C22H17N (C2, 133 K) | lab-measured | unit cell 9.67 Å³ per atom
BeAl2O4 (Pnma) | lab-measured | unit cell a = 9.415 Å